The band gap in Bi₂TeO₅ amounts to around 3.21 eV. The band gap of Sr₂GaO₃CuS is approximately 2.43 eV. The valence and conduction bands of silver sulphite (Ag₂SO₃) are separated by 3.31 eV. Strontium indium oxide (SrIn₂O₄) is a wide-gap material with a band gap of approximately 3.6 eV. The band gap in magnesia (MgO) amounts to 7.8 eV. PdCoO₂ is metallic, so its band gap is 0 eV. Lead dioxide is known to have a band gap of about 1.7 eV. The band gap in NaLa(WO₄)₂ amounts to around 4.07 eV. BaTeO₃ (P21/m)'s band gap is around 3.7 eV. Eg(CdLa₂O₂Se₂) = 3.3 eV.